The bandgap is 3.73 eV for SrGe2O3S2, 3.89 eV for Li0.062Ni0.938O, 4.3 eV for La2TeO6 and 3.8 eV for RbWTaO6.